The bandgap in Ca2PbO4 amounts to about 2.94 eV. PbCrO4 is a semiconductor with a bandgap of 2.3 eV. CsPbBr2.1Cl0.9 exhibits a bandgap of around 2.47 eV. The accepted value for the bandgap of RbPb2Nb3O10 is approximately 2.6 eV.